| Material | Eg (eV) |
|---|---|
| GdMo₆Se₈ | 0 |
| GdAlO₃ | 7.08 |
| Gd₂CuO₄ | 1.41 |
| Ba₂GdInSe₅ | 2.24 |
| PbGd₂Te₄ | 0.46 |
| Gd₃Ga₃Al₂O₁₂ | 5.96 |